Table 6. Band gap of some solids
Material	E_g (eV)
CeO2	3.2
BiGaTeO6	3.49
LiGaO2	5.6
GdBi2ClO4	2.34
NdCoAsO	0
ScPO4	7.2
YbAlO3	5.0
Zn0.51Ga0.49N0.49O0.51	2.65
YbNbO4	4.9
Pu2TeO2	0.65